With a bandgap of 5.9 eV, sodium iodide (NaI) is an insulator. It takes 2.3 eV to lift an electron across the bandgap of thallium lead iodide. For BiOBr0.125I0.875, the bandgap is 1.75 eV. Vanadium(III) iodide (VI₃) exhibits a bandgap of about 0.7 eV. Bismuth thioiodide exhibits a bandgap of around 1.63 eV. Pb0.9Cd0.1I2 has a bandgap of 2.4 eV. Germanium(II) iodide (GeI₂) exhibits a bandgap of about 2.59 eV. It takes around 2.7 eV to lift an electron across the bandgap of mercury(II) bromide iodide (HgIBr). The accepted value for the bandgap of Pb3.0SBr2.6I1.5 is 2.33 eV. The bandgap in iron(III) iodate amounts to 2.1 eV.